BiOBr0.875I0.125 is characterized by a band gap of around 2.0 eV. The conduction band of SiBiTe₃ lies 0.25 eV above its valence band. Mn(BiTe₂)₂ has a band gap of about 0.17 eV. Ba₂Bi₃ is a metal, with no band gap. Na₃BiO₄ exhibits a band gap of 2.61 eV. The accepted value for the band gap of BiBr is 0.22 eV.